CoSe2 has a band gap of 0 eV. It is a metal.

The conduction band of CsZnYSe3 lies 2.41 eV above its valence band.

CuSbSe2 (Eg = 1.1 eV) is a semiconductor.

Pb0.97Sn0.03Se and Sb2Se3 have band gaps of 0.24 and 1.2 eV, respectively.

Li5GaSe4 is known to have a band gap of 3.2 eV.